The forbidden gap is 0 eV for BaNi2As2, 0.17 eV for CaAs3, 2.16 eV for AlAs, 2.08 eV for AsI3, 0.54 eV for In0.821Ga0.179As, 0 eV for Sn4As3, 0 eV for PrFe4As12, 2.1 eV for Hg3AsSe4Br, 0.58 eV for RbZn4As3 and 2.0 eV for RbEuAsS3.